K10Zn4Ge4S17 exhibits an energy gap of around 3.34 eV. With an energy gap of 3.06 eV, CsCdAuS2 is a wide-gap material. Calcium indium sulfide (CaIn2S4) is a semiconductor. Its energy gap is 1.98 eV. Cu2CdSiS4 (E_g = 2.45 eV) is a semiconductor. AgZnPS4 (E_g = 2.76 eV) is a semiconductor. Cu2PbGeS4 has a 1.55 eV energy gap. Li6PS5I has a 3.91 eV energy gap. CsYSiS4 is a wide-gap material with an energy gap of 3.8 eV. CrAg(PS3)2 exhibits an energy gap of 1.32 eV. Take the energy gap of BaHf0.176Zr0.824S3 to be around 1.88 eV.